In the laboratory, Tl4PbSe3 (P4/ncc, tetragonal) shows a unit cell of a = 8.535 Å, c = 12.687 Å.

In the laboratory, YbSbPd (F-43m) shows a unit cell of a = 6.471 Å, 22.58 Å³ per atom.

According to lab measurements, Ca2PbO4 (Pbam) has a unit cell of a = 5.836 Å, b = 9.745 Å, c = 3.381 Å.

According to lab measurements, ScBiO3 (C2) has a unit cell of 13.73 Å³ per atom.

In the laboratory, Nd0.8Sr0.2NiO2 (P4/mmm, powder, infinite-layer tetragonal, 300 K) shows a unit cell of c = 3.34 Å.

In the laboratory, RbAuO2 (Cmcm) shows a unit cell of a = 4.56 Å, b = 12.3 Å, c = 5.96 Å, 20.89 Å³ per atom.

According to lab measurements, Al2SiO5 (Pnma, 298 K) has a unit cell of a = 7.681 Å, b = 5.777 Å, c = 7.488 Å, 10.38 Å³ per atom.

According to lab measurements, C8H13OS (P-1, 293 K) has a unit cell of 9.39 Å³ per atom.

According to lab measurements, FeWO4 (P2/c) has a unit cell of 11.26 Å³ per atom.

According to lab measurements, La1.2Sr0.8InO4.11 (Pbca, K2NiF4-type layered perovskite, orthorhombic, Pbca setting, 300 K) has a unit cell of a = 12.608 Å.

In the laboratory, Rb3TaO8 (I-42m) shows a unit cell of a = 7.06 Å, c = 8.07 Å, 16.76 Å³ per atom.

According to lab measurements, CrBiO3 (C2/c, 50 K) has a unit cell of 11.77 Å³ per atom.

According to lab measurements, Ca2SiCl2O3 (I4) has a unit cell of a = 10.698 Å, c = 9.345 Å, 16.71 Å³ per atom.

According to lab measurements, C6H6FeN3O2S (P-1, 273 K) has a unit cell of 11.46 Å³ per atom.

According to lab measurements, Te (P3121) has a unit cell of a = 4.456 Å, c = 5.921 Å, 33.94 Å³ per atom.

In the laboratory, Cu10Cd2Sb4S13 (I-43m) shows a unit cell of a = 10.507 Å.

In the laboratory, Ca5V3O12F (P-1) shows a unit cell of 13.58 Å³ per atom.

According to lab measurements, Rb4SnO4 (P-1) has a unit cell of a = 6.773 Å, b = 6.776 Å, c = 10.122 Å.

In the laboratory, YbCoB5O10 (P21/c) shows a unit cell of 8.96 Å³ per atom.

In the laboratory, CN2 (I-42d) shows a unit cell of a = 6.456 Å, c = 3.426 Å.

According to lab measurements, Ti3AlC2 (P63/mmc, powder, hexagonal MAX phase (312)) has a unit cell of a = 3.072 Å.

According to lab measurements, CuSbSe1.92S0.08 (Pnma, 296 K) has a unit cell of a = 6.304 Å, b = 3.98 Å, c = 14.989 Å.

In the laboratory, SrY2Si3O10 (P-1) shows a unit cell of 12.83 Å³ per atom.

In the laboratory, Zn0.5Mn2.5O4 (I41/amd, 300 K) shows a unit cell of a = 5.737 Å, c = 9.35 Å.

According to lab measurements, LaPt0.88Si1.12 (I41md, tetragonal LaPtSi-type, 300 K) has a unit cell of a = 4.244 Å, c = 14.526 Å.

In the laboratory, C3H3O (C2/m, 293 K) shows a unit cell of 9.20 Å³ per atom.

According to lab measurements, Po (R-3m) has a unit cell of a = 5.079 Å, c = 4.916 Å, 36.61 Å³ per atom.

According to lab measurements, Ti2.82Zr0.18SiC2 (P63/mmc, hexagonal 312 MAX phase) has a unit cell of a = 3.084 Å, c = 17.728 Å.

According to lab measurements, Co2C (Pnnm, powder) has a unit cell of a = 4.447 Å, b = 4.371 Å, c = 2.897 Å.

According to lab measurements, FeGa2O4 (Fd-3m, cubic spinel) has a unit cell of a = 8.363 Å.

According to lab measurements, YbHI (P4/nmm, powder) has a unit cell of a = 4.022 Å.

In the laboratory, Sr2IrO4 (I41/a, tetragonal layered perovskite, 100 K) shows a unit cell of a = 5.485 Å, c = 25.775 Å.